Table 7. Band gap of some solids
Material	E_g (eV)
La	0
Ba2LaBiO6	1.6
La2CuSbS5	2.06
LaNi	0
La2TeO6	4.3
LaBS3	3.18